| Crystal | Eg (eV) |
|---|---|
| Al2Ru | 0.3 |
| manganese aluminum boride (Mn2AlB2) | 0 |